The band gap of antimony trisulfide is about 1.7 eV. Ca(ZnSb)2 ($E_g$ = 0.26 eV) is a narrow-gap material. $E_g$(Sr3SbN) = 1.15 eV. Consider Sm4GaSbS9, which has a band gap of 2.23 eV. Cs3Sb1.7Bi0.3Cl9 is a semiconductor whose band gap is approximately 2.85 eV. FeSb2Te is a narrow-gap material. Its band gap is approximately 0.27 eV.